Xe (Fm-3m, 10 K) by measurement -> elastic constant C44 2.95 GPa
MnSi (P213, 6.5 K) by measurement -> elastic constant C44 126.2 GPa
Al0.68Sc0.32N (P63mc) by measurement -> elastic constant C44 110 GPa
InAs (F-43m) by measurement -> elastic constant C44 39.6 GPa
LiTaO3 (R3c, at constant electric field, at about 296 K, from ultrasonic velocities, on a single crystal) by measurement -> elastic constant C44 95.2 GPa
CuCl (F-43m, 300 K) by measurement -> elastic constant C44 13.6 GPa
Fe4.95Ga1.05 (Im-3m) by measurement -> elastic constant C44 121.3 GPa
GaN (F-43m, film, 515 nm, 295 K) by measurement -> elastic constant C44 157.7 GPa
Zr (P63/mmc) by measurement -> elastic constant C44 32 GPa
MgO (Fm-3m, rock salt, 300 K) by measurement -> elastic constant C44 152.8 GPa
Al2Si(O2F)2 (Pnma) by measurement -> elastic constant C44 132.9 GPa
BaIF (P4/nmm) by measurement -> elastic constant C44 19.2 GPa
PbF2 (Fm-3m) by measurement -> elastic constant C44 20.84 GPa
Nb0.75Mo0.25 (Im-3m, 298 K) by measurement -> elastic constant C44 31.94 GPa
Nb (Im-3m, 300 K) by measurement -> elastic constant C44 28.7 GPa
Cu2.9492Al0.9088Be0.142 (Fm-3m) by measurement -> elastic constant C44 91 GPa